For copper aluminum disulfide (CuAlS2), the band gap is 3.5 eV. With a band gap of 3.54 eV, CaMg2AlN3 is a wide-gap material. MoAl2 has a band gap of 0 eV. It is a metal. Tristrontium aluminate is an insulator with a band gap of approximately 6.3 eV. Al2Ru has a 0.3 eV band gap. The valence and conduction bands of gadolinium aluminate (GdAlO3) are separated by 7.08 eV.